Values from experiment

Task: give the experimental result for HfAl3 (I4/mmm).
Answer: unit cell a = 3.99 Å, c = 17.15 Å

Task: give the experimental result for Tb3ReO7 (Cmcm).
Answer: unit cell a = 10.51 Å, b = 7.36 Å, c = 7.41 Å, 13.0 Å³ per atom

Task: give the experimental result for ErHSe (P-6m2).
Answer: unit cell c = 3.86 Å

Q: What unit cell has been measured for BiPbClO2 (Cmcm)?
A: a = 5.63 Å, b = 12.43 Å, c = 5.58 Å, 19.5 Å³ per atom.

Q: What unit cell has been measured for CoP3 (Im-3, nanostructure)?
A: a = 7.71 Å.

Task: give the experimental result for Nd2Ni7P4 (Pmn21).
Answer: unit cell a = 3.76 Å, b = 9.24 Å, c = 10.41 Å, 13.9 Å³ per atom

Task: give the experimental result for Sr2MgSi2O7 (P-421m, powder).
Answer: unit cell a = 8.01 Å, c = 5.16 Å

Task: give the experimental result for MgH12SeO10 (C2/c, 293 K).
Answer: unit cell 9.7 Å³ per atom

Task: give the experimental result for Rb6MnS4 (P63mc).
Answer: unit cell a = 10.19 Å, c = 7.93 Å

Q: What unit cell has been measured for Sn14Sb11Pt8 (P1)?
A: 25.0 Å³ per atom.

Task: give the experimental result for Ca11Si4SO18 (I-4m2).
Answer: unit cell a = 10.46 Å, c = 8.81 Å, 14.2 Å³ per atom

Q: What unit cell has been measured for Fe2.69Al0.16O4 (Fd-3m)?
A: a = 8.37 Å.

Task: give the experimental result for BaCo2P2O8 (P-3).
Answer: unit cell a = 5.22 Å, c = 8.26 Å, 15.0 Å³ per atom

Q: What unit cell has been measured for MoF5 (C2/m)?
A: 14.6 Å³ per atom.

Task: give the experimental result for LiNd2HO3 (Immm, powder, 298 K).
Answer: unit cell a = 3.49 Å, b = 3.68 Å, c = 12.64 Å

Q: What unit cell has been measured for Nb3O7F (Cmmm, powder)?
A: a = 20.68 Å, b = 3.83 Å, c = 3.92 Å.